CdTe (F-43m): Linear slope dE/dx of the band-edge free-exciton energy of zinc-blende Cd1-xMnxTe with the fraction x of Cd replaced by Mn, at liquid-helium temperature; positive means the gap widens with Mn, from 1.595 eV at x = 0 by measurement -> value 1.592 eV per unit Mn fraction x